What is the band gap of As4U3? It has none, as it is a metal. UCo2 has no band gap: it is a metal. AlNiU is a metal (Eg = 0 eV). UPt2Ge2 has a band gap of 0 eV. It is a metal. The band gap in U3Ni3Sb4 amounts to 0.27 eV. UIr2 has no band gap: it is a metal.